Values from experiment

Researchers measured Li7VN4 (P-43n) and found that its unit cell is a = 9.606 Å, 9.23 Å³ per atom.
Researchers measured Ag7Zr6F31 (R-3) and found that its unit cell is a = 14.009 Å, c = 9.79 Å.